Reported measurements

Experiment gives Ti3GeC2 (P63/mmc, 300 K) a shear modulus of 142 GPa.
Experiments find that LaPO4 (P21/c, polycrystal) has a shear modulus of 51 GPa.
Experiments find that Na0.968Ca0.032Al0.968Mg0.032Si2O6 (C2/c) has a shear modulus of 84 GPa.
Experiments find that Ru (P63/mmc, 295 K) has a shear modulus of 190.9 GPa.
Experiments find that CuFeS2 (I-42d, ceramic, tetragonal chalcopyrite, 300 K) has a shear modulus of 26.94 GPa.
Experiment gives Li0.9Mg0.1 (Im-3m, 298 K) a shear modulus of 5.6 GPa.
Experiments find that Ti3SiC2 (P63/mmc, 298 K) has a shear modulus of 133.6 GPa.
Experiment gives Mo0.523Ti0.467C0.010 (Im-3m, 295 K) a shear modulus of 59.3 GPa.
Experiments find that CsCdF3 (Pm-3m) has a shear modulus of 28.5 GPa.
Experiment gives TiB2 (P6/mmm, polycrystal, 293 K) a shear modulus of 255 GPa.
Experiment gives Mn2.43Fe0.47Ca0.12Al1.98Si3O12 (Ia-3d, 298 K) a shear modulus of 94.9 GPa.
Experiments find that NaF (Fm-3m) has a shear modulus of 31.2 GPa.
Experiments find that Er (P63/mmc) has a shear modulus of 28.2 GPa.
Experiments find that CoF2 (P42/mnm) has a shear modulus of 39.2 GPa.
Experiment gives Mg0.982Mn0.018O2H2 (P-3m1) a shear modulus of 35.2 GPa.